The valence and conduction bands of BiSnSbO6 are separated by about 2.83 eV.

Ca2InSbO6 is a wide-gap material with a bandgap of around 4.5 eV.

Mg3Sb1.2Bi0.8 has a 0.24 eV bandgap.

Mn(SbO2)2 (Eg = 2.65 eV) is a semiconductor.

ZnSb is a semiconductor whose bandgap is approximately 0.56 eV.

Mg(SbO3)2 is characterized by a bandgap of 4.05 eV.